The accepted value for the band gap of NiOOH is 1.75 eV. The band gap is 3.2 eV in Ba₂NiWO₆, against 0.33 eV in Ca₂NiOsO₆. NiC₂(SN)₂ is a semiconductor. Its band gap is about 2.5 eV.